| Crystal | Eg (eV) |
|---|---|
| CuBiSCl₂ | 1.44 |
| Cd₂Hg₂Br₂S₂ | 2.41 |
| Mn₂As₄H₃₂S₁₆N₈ | 2.31 |
| La(OH)SO₄ | 5.18 |